NbS3 (P-1): Lowest measured Ti fraction on the Nb site at which triclinic NbS3 has lost its Nb-Nb pairing and b-axis doubling and become monoclinic; crystals with x = 0.05 are still triclinic, so the crossover lies between x = 0.05 and 0.18 by measurement -> value 0.18 Ti fraction x in Nb(1-x)TixS3